Band-gap energy
- CsAgSe4: 1.63 eV
- Sr2Sb2Se3O2: 1.72 eV
- GaNb4Se8: 0.12 eV
- LaFS0.25Se0.75: 2.28 eV
- thallium monoselenide (TlSe): 0.74 eV
- Fe0.17ZrSe2: 0.43 eV